RbSmGeSe₄
Band gap: 2.2 eV

Cd₅Te₄Se
Band gap: 1.43 eV

Bi₂Se₃
Band gap: 0.27 eV

In₄SnSe₄
Band gap: 1.6 eV